Table 3. Band gap of some solids
Material	E_g (eV)
RbTiPO5	3.35
Ga0.2In0.8P	1.54
Ge30P16Te8	0.62
NaGe3P3	2.06